CsAgCl2 possesses an energy gap of around 4.17 eV. E_g(CsSnBr0.99Cl2.01) = 2.42 eV. For CuAlBr3Cl, the energy gap is 4.39 eV. With an energy gap of approximately 2.65 eV, ZnHg3S2Cl4 is a semiconductor.